Energy gap
- Ir3La: 0 eV
- LiLaSiS4: 3.71 eV
- LaC2: 0 eV
- LaCu6: 0 eV